The conduction band of Eu(CdP)2 lies 1.23 eV above its valence band.

Eu3In2P4 is a semiconductor. Its energy gap is 0.5 eV.

Eg(OsP4) = 0.4 eV.

Eg(P (black)) = 0.3 eV.